UGa5Ni has a forbidden gap of 0 eV. It is a metal. What is the forbidden gap of UMn2? It has none, as it is a metal.